How wide is the forbidden gap in PbTe0.55Se0.35S0.1? It's approximately 0.32 eV. The accepted value for the forbidden gap of PbTa4O11 is around 3.8 eV. SrPb3 has a forbidden gap of 0 eV. It is a metal. CsPbBr2.1Cl0.9 has a wider forbidden gap (2.47 eV) than CuPb13Sb7S24 (1.44 eV). The forbidden gap of Pb2P2Se6 is 1.88 eV.